Ti3Ir has no bandgap: it is a metal.

For Ti0.997V0.003O2, E_g = 3.16 eV.

Titanium(IV) selenide (TiSe2)'s bandgap is 0.08 eV.

Ti2AlN is a metal, with no bandgap.

The bandgap of titanium trisulphide is 1.07 eV.

Lithium hexatitanate possesses a bandgap of around 3.52 eV.

With a bandgap of about 3.1 eV, Ba0.6Sr0.4TiO3 is a wide-gap material.

Barium titanium selenide (BaTiSe3) is a narrow-gap material whose bandgap is approximately 0.2 eV.

Ti2S is a metallic conductor, and has no bandgap.

The bandgap of Ti3Au is 0 eV, as it is metallic.